RbPbCO3F
Band gap: 4.1 eV

CsPb2Br5
Band gap: 3.4 eV